Zr75Rh25 is a metal, with no band gap.

For Ge2Zr, the band gap is zero.

What is the band gap of Ni5Zr? It has none, as it is a metal.

ZrGeTe4 exhibits a band gap of 0.5 eV.

Consider RbCuZrS3, which has a band gap of about 1.44 eV.

For ZrNi2Ga, the band gap is zero.